The accepted value for the gap of CsPbBrCl2 is about 2.88 eV.

The gap in BiI0.3Br0.7 amounts to about 0.2 eV.

Consider antimony selenide bromide, which has a gap of 1.84 eV.

Consider AgBr0.75I0.25, which has a gap of around 2.45 eV.